Another example is KCuCe2S6, with a band gap of 1.8 eV.

Take the band gap of SrCu2O2 to be 3.3 eV.

BaGdCuSe3 exhibits a band gap of 1.96 eV.

Cu1.85Zn0.66Cd0.44SnS4.1 is a semiconductor. Its band gap is about 1.41 eV.

The conduction band of CuInS1.2Se0.8 lies 1.16 eV above its valence band.

The band gap in CuTaO3 amounts to around 2.23 eV.